composition	value (lab-measured) [1]
BaClF (P4/nmm, powder): Pressure derivative of the bulk modulus, dB/dP, under hydrostatic compression at room temperature; positive means that the crystal stiffens under pressure	5.2
Fe3GeTe2 (P63/mmc, 173 K): Site preference of Fe vacancies: fractional occupancy (1 = full) of the 11-fold Fe(2) site in Fe2.71GeTe2, where the 10-fold Fe(1) site stays fully occupied	0.71